Band-gap energy
- PbSnF4: 3.5 eV
- Na4SnSe4: 2.17 eV
- CsGaSnS4: 3.02 eV
- K2HgSnSe4: 2.01 eV
- ZnSnP14: 1.6 eV
- Cs2SnGeBr6: 1.9 eV
- Sn2S3: 1.1 eV
- Na3Sn2ClF6: 3.88 eV
- Cs2CdSn3Se8: 2.16 eV
- CsSnCl2.7Br0.3: 2.71 eV